ScPdSb is a narrow-gap material. Its band gap is about 0.23 eV. Going from ZnSc2Se4 to ScVO4, the band gap rises from 1.35 eV to 3.49 eV. Eg(AgScO2) = 3.8 eV.